AgLaSiS₄ (P21/c) is known to have a band gap of around 3.33 eV. The conduction band of AgIn₅Te₈ (alloy) lies 0.99 eV above its valence band. For KAg₃Se₂, E_g = 1.0 eV. Ag0.65Bi0.45I2's band gap is 1.5 eV. AgIn₅Se₈ is characterized by a band gap of about 1.1 eV. The band gap in Ag0.5Ga0.5Ge0.5Se2 amounts to approximately 1.86 eV. The band gap of silver sulfate is about 3.86 eV. For AgGaO₂ (β), E_g = 2.18 eV. Ag₂MnSnS₄ is a semiconductor. Its band gap is 2.0 eV. The conduction band of AgBi(PS₃)₂ lies 1.7 eV above its valence band.